Laboratory data

PbS2O3 (Pbca, 293 K) | measured | unit cell a = 6.92 Å, b = 16.115 Å, c = 7.18 Å, 16.68 Å³ per atom
RbPO3 (P21/c) | measured | unit cell a = 6.479 Å
CeCdAsO (P4/nmm) | measured | unit cell a = 4.185 Å, c = 9.159 Å, 20.05 Å³ per atom
UTeAs (I4/mmm, powder) | measured | unit cell a = 4.148 Å, c = 17.256 Å
C8H12N4 (P-1, 183 K) | measured | unit cell a = 5.422 Å, b = 6.157 Å, c = 7.628 Å
H7C4N5O2 (P21/c, 153 K) | measured | unit cell 9.25 Å³ per atom
ErInAg2 (Fm-3m) | measured | unit cell a = 6.882 Å, 20.37 Å³ per atom
C15H10O2 (P21/c, 135 K) | measured | unit cell 9.50 Å³ per atom
Zn0.8Co0.2Cr2O4 (Fd-3m, cubic spinel, 5.6 K) | measured | unit cell a = 8.32 Å
Ba2InTaO6 (Fm-3m) | measured | unit cell a = 8.281 Å
FeMg0.5Si0.5O3 (R3, ordered corundum derivative, hexagonal setting) | measured | unit cell a = 4.941 Å, c = 13.319 Å
KLiTe (P4/nmm) | measured | unit cell a = 4.839 Å, c = 7.717 Å, 30.12 Å³ per atom
C4H4N6O5 (P21/c, powder, 295 K) | measured | unit cell a = 5.723 Å
AlPO4 (P3221, 298 K) | measured | unit cell a = 4.944 Å, c = 10.95 Å, 12.88 Å³ per atom
Cr1.9Mo0.1GaC (P63/mmc, 295 K) | measured | unit cell a = 2.9 Å, c = 12.639 Å
CsPbF3 (Pm-3m, powder, 298 K) | measured | unit cell a = 4.803 Å